Ba₅In₄Bi₅ is a metal, with no band gap. Consider Ba₂WO₅, which has a band gap of about 3.9 eV. Ba₃(VO₄)₂ is known to have a band gap of approximately 3.8 eV. Take the band gap of Ba1.9Eu0.1MgSi2O7 to be 6.89 eV.